Consider NaSn0.5Fe0.5S2, which has a gap of 1.5 eV.

NaBiO3 ($E_g$ = 2.6 eV) is a semiconductor.

Consider Na8Eu2(Ge2S6)2, which has a gap of 2.15 eV.

NaGe3P3 has a gap of about 2.06 eV.